TmSbPd
Forbidden gap: 0.09 eV

SrTmCuS3
Forbidden gap: 2.57 eV

CeTmS3
Forbidden gap: 1.3 eV

Tm2O3
Forbidden gap: 5.4 eV

Tm2S3
Forbidden gap: 2.43 eV

CdTm2S4
Forbidden gap: 2.4 eV

USbTe
Forbidden gap: 0 eV

UBi2
Forbidden gap: 0 eV

AlPtU
Forbidden gap: 0 eV

UPd2In
Forbidden gap: 0 eV